Gallium arsenide (Eg = 1.42 eV) is a semiconductor.

MgGa2Se4 (I-4) exhibits a band gap of 2.96 eV.